The gap is 4.1 eV for bismuth orthogermanate (Bi4Ge3O12), 4.02 eV for potassium iodate (KIO3), 3.5 eV for BaSrZnWO6, 3.9 eV for Li2SrTa2O7, 1.8 eV for MgBi2O6, 1.8 eV for silver metagermanate, 0 eV for TlMo6O17, 2.59 eV for Ca5Mg4(VO4)6, 3.71 eV for Sr2NiTeO6 and 3.79 eV for holmium orthovanadate (HoVO4).